## BaRuO3 (P63/mmc, 6-layer polytype, polycrystal): Fraction x of Ru replaced by Mn at which 6H BaRu1-xMnxO3 turns from a metal (smaller x) into a semiconductor, as seen in electrical resistivity
Measured results
value: 0.3 Mn fraction x of the Ru sites